TiGeRu2 (Fm-3m, polycrystal, calorimetric) by measurement -> Debye temperature 487 K
NbTiZr (Im-3m, calorimetric) by measurement -> Debye temperature 209 K
Mo5P1.12B1.88 (I4/mcm, calorimetric) by measurement -> Debye temperature 492 K
BaPt4Ge12 (Im-3, polycrystal, calorimetric) by measurement -> Debye temperature 247 K
CdSnAs2 (I-42d, ceramic, chalcopyrite, calorimetric) by measurement -> Debye temperature 228 K
SrAgSb (P63/mmc, polycrystal, elastic) by measurement -> Debye temperature 243 K
Rh3Bi14 (Fddd, orthorhombic Fddd, calorimetric) by measurement -> Debye temperature 113.9 K
Ti0.8Nb0.2Se2 (P-3m1, calorimetric) by measurement -> Debye temperature 230 K
Pb1.6Bi0.4Pd (I4/mcm, calorimetric) by measurement -> Debye temperature 154.2 K
H2 (P63/mmc, elastic) by measurement -> Debye temperature 111.2 K
SnAs (Fm-3m, calorimetric) by measurement -> Debye temperature 235 K
BaGdCuTe3 (Cmcm, calorimetric) by measurement -> Debye temperature 183 K
Nb0.75Mo0.25B2 (P6/mmm, AlB2-type hexagonal, calorimetric) by measurement -> Debye temperature 845 K
NbSi2 (P6222, calorimetric) by measurement -> Debye temperature 579 K
Pr (P63/mmc) by measurement -> Debye temperature 152 K
SnSe2 (P-3m1, powder, 1T, CdI2-type, calorimetric) by measurement -> Debye temperature 180 K